The gap in BS amounts to 3.1 eV.

The conduction band of Cu3LuS3 lies 1.5 eV above its valence band.